Reported measurements

FeSe2 (Pnnm, polycrystal, 99.7% dense, 1.7e+19 carriers per cm³, Hall, 300 K) was studied experimentally, and its hole mobility equals 4.01 cm²/(V s).
As measured, Cu1.15Zn1.85InS4 (F-43m, 1.5e+18 carriers per cm³, Hall, 295 K) is found to have a hole mobility of 1.5 cm²/(V s).
As measured, Zn(CrSe2)2 (Fd-3m, polycrystal, Hall, 295 K) is found to have a hole mobility of 2 cm²/(V s).
Mg3Bi2 (P-3m1, 1.9e+20 carriers per cm³, in the basal plane, Hall, 295 K) was studied experimentally, and its hole mobility equals 54.2 cm²/(V s).
As measured, Cu3BiS3 (P212121, film, 2e+16 carriers per cm³, Hall, 295 K) is found to have a hole mobility of 4 cm²/(V s).
CoAs3 (Im-3, polycrystal, 99.6% dense, 5.7e+17 carriers per cm³, Hall, 295 K) was studied experimentally, and its hole mobility equals 1316 cm²/(V s).
As measured, Eu(MgBi)2 (P-3m1, polycrystal, 97% dense, 6.3e+17 carriers per cm³, Hall, 295 K) is found to have a hole mobility of 201 cm²/(V s).
As measured, CaAgSb (Pnma, polycrystal, 6e+19 carriers per cm³, Hall, 322 K) is found to have a hole mobility of 173 cm²/(V s).
AlVFe2 (Fm-3m, polycrystal, 3.9e+20 carriers per cm³, Hall, 300 K) was studied experimentally, and its hole mobility equals 25.8 cm²/(V s).
Si (Fd-3m, drift, 295 K) was studied experimentally, and its hole mobility equals 500 cm²/(V s).
As measured, YbZn2Sb2 (P-3m1, 1.1e+20 carriers per cm³, Hall, 295 K) is found to have a hole mobility of 119 cm²/(V s).
As measured, ZnGeAs2 (I-42d, film, 9e+18 carriers per cm³, Hall, 295 K) is found to have a hole mobility of 56 cm²/(V s).
Sn0.8Ge0.2Te (Fm-3m, 8.3e+19 carriers per cm³, Hall, 295 K) was studied experimentally, and its hole mobility equals 418 cm²/(V s).
As measured, Ba0.92K0.08Cd2As2 (P-3m1, 1.6e+20 carriers per cm³, Hall, 295 K) is found to have a hole mobility of 46 cm²/(V s).
As measured, FeSe1.8S0.2 (Pnnm, 98.9% dense, 1.8e+19 carriers per cm³, Hall, 300 K) is found to have a hole mobility of 4.9 cm²/(V s).
As measured, AgBr (Fm-3m, drift, 295 K) is found to have a hole mobility of 1 cm²/(V s).
Sb2Se3 (Pnma, 300 K) was studied experimentally, and its hole mobility equals 45 cm²/(V s).
CrCuS2 (R3m, polycrystal, Hall, 300 K) was studied experimentally, and its hole mobility equals 3 cm²/(V s).
As measured, Si (Fd-3m, drift, 295 K) is found to have a hole mobility of 480 cm²/(V s).
Te (P3121, Hall, 295 K) was studied experimentally, and its hole mobility equals 790 cm²/(V s).
As measured, Zn(CrSe2)2 (Fd-3m, 295 K) is found to have a hole mobility of 5 cm²/(V s).